Table 2. Band gap of some solids
Material	E_g (eV)
Bi₂W₂O₉	3.0
tungsten diphosphide (WP₂)	0
Li₂Co(WO₄)₂	2.96
SnWO₄ (α)	1.7
tungsten monoboride	0
As₃W₂	0